| Compound | Bandgap (eV) |
|---|---|
| SbSI | 1.84 |
| BiI | 0.14 |